It takes approximately 2.27 eV to lift an electron across the forbidden gap of silver aluminum ditelluride (AgAlTe2). The forbidden gap of silver sulphate (Ag2SO4) is approximately 3.86 eV. Cs2TiAg2S4 has a forbidden gap of approximately 2.44 eV. Cs2BiAgBr6 is characterized by a forbidden gap of 2.19 eV. Silver(I) telluride is a narrow-gap material. Its forbidden gap is around 0.06 eV. The valence and conduction bands of Cs2FeAgCl6 are separated by around 1.55 eV.